Eg(Ba3ScInO5Cu2S2) = 2.41 eV.

What is the energy gap of ScV0.3P0.7O4? It is 3.94 eV.

B2OsSc is a metal (Eg = 0 eV).

What is the energy gap of ScPt2? It has none, as it is a metal.